Reported measurements

Ca(HO)2 (P-3m1) | measured | elastic constant C14 2.1 GPa